What is the band gap of Cs2SnI2Cl2? It is approximately 2.62 eV.

With a band gap of 7.5 eV, strontium dichloride is an insulator.

Hg3AsS4Cl exhibits a band gap of approximately 2.41 eV.

It takes 3.21 eV to lift an electron across the band gap of Zn2NCl.

Another example is Cd2P3Cl, with a band gap of 1.87 eV.

Cs2PbI2Cl2 is a wide-gap material with a band gap of 3.04 eV.